uranium nitride (UN)
Band gap: 0 eV

UPb3
Band gap: 0 eV

UAsS
Band gap: 0 eV

uranium dialuminide
Band gap: 0 eV

UPtGa
Band gap: 0 eV

As4U3
Band gap: 0 eV

uranium(IV) oxide (UO2)
Band gap: 2.1 eV

UCo2
Band gap: 0 eV

vanadium(V) oxide (V2O5)
Band gap: 2.24 eV

Ti0.995V0.005O2
Band gap: 3.21 eV